$E_g$(CsSnBr2.01Cl0.99) = 2.1 eV.

The conduction band of CsPbBr0.3Cl2.7 lies 2.86 eV above its valence band.

Cs2CdGe3Se8 has a wider forbidden gap (2.49 eV) than Cs2PtBr6 (1.88 eV).

Cs2SnI3Br3 has a 1.43 eV forbidden gap.

The forbidden gap of CsCl is approximately 8.3 eV.

Cs2KBiCl6 is a wide-gap material whose forbidden gap is about 3.35 eV.

Consider Cs2Nb4O11, which has a forbidden gap of around 3.7 eV.

Take the forbidden gap of CsGaS3 to be about 2.78 eV.

Cs3Sb1.48Bi0.52Cl9 ($E_g$ = 2.83 eV) is a semiconductor.